IrW3 is a metal (E_g = 0 eV). What is the energy gap of IrMn3? It has none, as it is a metal. The energy gap of GeIrLa is 0 eV, as it is metallic. GeIrZr is a metal, with no energy gap. For Ca3Ir4Ge13, the energy gap is zero. Consider distrontium iridium tetroxide (Sr2IrO4), which has an energy gap of approximately 0.62 eV. IrSi3Th is a metallic conductor, and has no energy gap. The accepted value for the energy gap of TaIrSn is 2.4 eV. Another example is sodium iridate, with an energy gap of 0.42 eV. ZrIrSb (E_g = 1.9 eV) is a semiconductor.